Table 7. Gap of some solids
Material	$E_g$ (eV)
GdRh3B	0
Rh2Sr	0
Ce2RhIn8	0
AgRhO2	1.7
CeRh3	0
Rh3Te4	0
URhGa	0
RhMo	0
Ru2Y	0
RuSb2Te	1.2